Values from experiment

## K2SO4 (Pnma, at 589 nm, greatest principal value)
Lab-measured results
refractive index: 1.5

## C2H3N (P21/c, film, at 670 nm, 140 K)
Lab-measured results
refractive index: 1.5